indium arsenide
Band gap: 0.36 eV

AsI₃(S₈)₃
Band gap: 2.31 eV

As₄U₃
Band gap: 0 eV

cadmium tin arsenide
Band gap: 0.26 eV